BaFe2Se3 exhibits a gap of approximately 0.25 eV. For magnesium selenide (MgSe), the gap is approximately 4.05 eV. The gap of TlFeSe2 is 0.68 eV. With a gap of 2.0 eV, CuSe3Br is a semiconductor. $E_g$(FePSe3) = 1.3 eV. Mo6Se8 is a metal ($E_g$ = 0 eV). What is the gap of SrZnSiSe4? It is approximately 1.93 eV. KEuPSe4 is a semiconductor whose gap is 1.88 eV. Sr2ZnCu2(SeO)2 is a semiconductor with a gap of about 2.16 eV. The gap of copper manganese tin selenide is around 0.88 eV.